NiAl has a band gap of 0 eV. It is a metal. LaNi2AsN is a metallic conductor, and has no band gap.